Going from Li₂BaSnS₄ to BaLa₄Ti₄O₁₅, the bandgap rises from 3.07 eV to 3.85 eV. BaPtSi₃ is a metal, with no bandgap. How wide is the bandgap in Ba₃In₂O₆? It's about 2.8 eV.